formula	bulk modulus (experimental) [GPa]
FeCO3 (R-3c, powder, calcite structure, 300 K)	117
Fe (Im-3m, 300 K)	168.1